Some typical values of the bandgap are 1.86 eV for Tl₆SeI₄, 2.63 eV for CsZnErSe₃, 1.7 eV for AgCd₂GaSe₄ and 2.23 eV for LaFS0.11Se0.89.